The band gap is 1.17 eV for Cu3O4V and 1.65 eV for CuBiS2.